When CeYbS3 (Pnma, diffuse reflectance) is measured, the band gap is 1.3 eV.

When CaTiO3 (Pnma, orthorhombic perovskite) is measured, the band gap is 3.5 eV.

When Sr2YTaO6 (P21/c, powder, diffuse reflectance) is measured, the band gap is 4.7 eV.

When CuInTe2 (F-43m, optical absorbance) is measured, the band gap is 1.0 eV.